The bandgap of EuNi2P4 is 0 eV, as it is metallic. Europium(II,III) sulfide (Eu3S4) is a semiconductor with a bandgap of 1.7 eV. CsEuAsS3 is a semiconductor whose bandgap is around 2.0 eV. Cesium europium tribromide is a semiconductor with a bandgap of 2.9 eV. The valence and conduction bands of Eu3InP3 are separated by about 0.5 eV. Europous oxide is a semiconductor. Its bandgap is 1.12 eV. The bandgap in europium monotelluride amounts to 2.0 eV. It takes approximately 0.3 eV to lift an electron across the bandgap of Eu(MgBi)2. With a bandgap of approximately 4.73 eV, europium orthoniobate (EuNbO4) is a wide-gap material. EuC4O4's bandgap is approximately 2.64 eV.